| Crystal | E_g (eV) |
|---|---|
| CeRu4As12 | 0.1 |
| Hg3AsS4Cl | 2.41 |
| arsenous iodide | 2.08 |
| cadmium tin arsenide | 0.26 |
| LaPd2As2 | 0 |
| Ba2As1.25Sb0.75S5 | 1.82 |
| cobalt arsenide | 0 |
| Ga0.25Al0.75As | 2.0 |
| arsenic trisulfide | 2.5 |
| SrCr2As2 | 0 |